Laboratory data

| composition | unit cell, measured |
|---|---|
| CsRhF6 (R-3, powder) | c = 8.02 Å |
| PrMnSbO (P4/nmm, powder, 293 K) | c = 9.472 Å |
| EuB2O4 (Pbcn, powder) | a = 12.063 Å |
| Hf3Ni(CuS4)2 (Fd-3m) | a = 10.301 Å |